The band gap of MgAl is 0 eV, as it is metallic. The accepted value for the band gap of LiMgP0.83V0.17O4 is around 3.9 eV. Mg3As2 has a 2.6 eV band gap. The band gap of LaMg2 is 0 eV, as it is metallic. MgGa2Se4 (I-4) (Eg = 2.96 eV) is a semiconductor. With a band gap of about 4.75 eV, Zn0.5Mg0.5Ga2O4 is a wide-gap material. For LaMgNi4, the band gap is zero. The band gap of NbMg2 is 0 eV, as it is metallic. Pb3MgNb2O9 exhibits a band gap of approximately 3.41 eV. Take the band gap of Mg2Si to be approximately 0.78 eV.